Some typical values of the bandgap are 2.62 eV for Cu2BaSiSe4, 3.1 eV for Ba0.6Sr0.4TiO3, 3.1 eV for Ba1.724H2.447Cl, 1.4 eV for Ba2BiInSe5, 1.97 eV for BaZrN2 and 1.28 eV for Ba3Zr2S7.